In the laboratory, Ba2MgMoO6 (Fm-3m, powder, diffuse reflectance) shows a band gap of 2.7 eV.
In the laboratory, In2Se3 (R3m, nanostructure, alpha, layered, hyperspectral optical transmission) shows a band gap of 1.45 eV.
According to lab measurements, Al0.83Ga0.17As (F-43m, photoluminescence, 2 K) has a band gap of 2.14 eV.
In the laboratory, NaTi2BiO6 (R3c, diffuse reflectance) shows a band gap of 3.26 eV.
In the laboratory, Cu0.635Ga0.62Ge0.375S2 (I-42d, diffuse reflectance, 295 K) shows a band gap of 2.29 eV.
In the laboratory, Cu1.1Al0.9Se1.9 (I-42d, unpolarised optical transmission edge, 77 K) shows a band gap of 2.69 eV.
According to lab measurements, ZnSe (F-43m, film, optical spectra) has a band gap of 2.58 eV.
According to lab measurements, KEuSiS4 (P21) has a band gap of 1.72 eV.
In the laboratory, KCuCe2S6 (C2/c, powder, diffuse reflectance, 295 K) shows a band gap of 1.8 eV.
According to lab measurements, Al0.34Ga0.66N (P63mc, optical absorption) has a band gap of 4.18 eV.
According to lab measurements, Li2SrTa2O7 (I4/mmm, powder, diffuse reflectance) has a band gap of 3.9 eV.
In the laboratory, CrSi2 (P6422, film, optical absorption edge) shows a band gap of 0.35 eV.
According to lab measurements, Ag2Se (P212121) has a band gap of 0.15 eV.
According to lab measurements, AgInSe2 (I-42d, chalcopyrite, optical absorption, 200 K) has a band gap of 1.23 eV.
According to lab measurements, BiIO4 (Pca21, powder, UV-vis diffuse reflectance) has a band gap of 3.0 eV.
In the laboratory, Y0.667Cu3Ti4O12 (Im-3, powder, cubic double perovskite, CaCu3Ti4O12 type, UV-visible diffuse reflectance) shows a band gap of 1.8 eV.